Band gap
- K2Ti6O13: 3.5 eV
- LaCrO3: 3.21 eV
- RbPbCO3F: 4.1 eV
- AgScO2: 3.8 eV